| Crystal | E_g (eV) |
|---|---|
| Pb0.8Sn0.2Te | 0.2 |
| U2SnRh2 | 0 |
| PdSn2 | 0 |
| Sn3Th | 0 |
| K2Sn2S5 | 2.36 |
| Pt2SnU2 | 0 |
| CoSn3 | 0 |
| Na8Sn2(Ge2S6)2 | 2.06 |
| CaSnN2 | 2.3 |
| Ag3Sn | 0 |